composition, source, transition pressure [GPa]
"Mn2O3 (Ia-3, roughly, to an orthorhombic Cmcm phase, at room temperature, by synchrotron x-ray diffraction)", measured, 18.5
"InP (F-43m, to the rock-salt structure, by x-ray diffraction)", measured, 10.8